[experimental] Ge2Pd2U (I4/mmm, at 4.2 K, by neutron diffraction, on a polycrystal): direction of the moments = along c
[experimental] EuCo2P2 (I4/mmm, of the Eu moments, by neutron diffraction, for Eu): direction of the moments = in the basal plane
[experimental] CrBr3 (R-3, at 6 K, by neutron diffraction, on a powder): direction of the moments = along c